{"formula": "SiO2 (P42/mnm, relative to tetramethylsilane, by NMR, for Si)", "source": "measured", "NMR chemical shift [ppm]": -191.1}
{"formula": "MgH2 (P42/mnm, relative to tetramethylsilane, by solid-state NMR, on a commercial sample of 95% purity, for H)", "source": "measured", "NMR chemical shift [ppm]": 3.4}
{"formula": "CaMg(SiO3)2 (C2/c, relative to liquid water, as a mean over sites at 86, 64 and 69 ppm, by dynamic-angle spinning NMR, on a powder, for O)", "source": "measured", "NMR chemical shift [ppm]": 73}
{"formula": "CsPbI3 (Pnma, relative to aqueous CsCl, by magic-angle-spinning NMR, on a powder, for Cs)", "source": "measured", "NMR chemical shift [ppm]": 166.9}